PbBi₄Te₇
Band gap: 0.2 eV

Ba₅In₄Te₄S₇
Band gap: 2.13 eV

ZrGeTe₄
Band gap: 0.5 eV

Al₂Te₃
Band gap: 2.5 eV